Ba₂GdSbO₆
Band gap: 4.46 eV

Gd₂MoO₆
Band gap: 3.28 eV